| Compound | Band gap (eV) |
|---|---|
| ZrO2 | 5.8 |
| Pb5Ge3O11 | 3.2 |
| BaZr0.8Sn0.2O3 | 4.5 |
| Li4WO5 | 4.0 |
| YBa2Cu3O6 | 1.7 |
| V2PO5 | 0.48 |
| Sr2ZnCu2(SO)2 | 2.7 |
| CeVO4 | 1.8 |
| B2O3 | 9.0 |
| ZnFe4CoO8 | 1.31 |